HfS1.2Se0.8 is a semiconductor whose band gap is 1.66 eV.

EuZrS3 is characterized by a band gap of 1.09 eV.